Ag8GeS6 has a wider forbidden gap (1.39 eV) than CuIr2S4 (0.15 eV).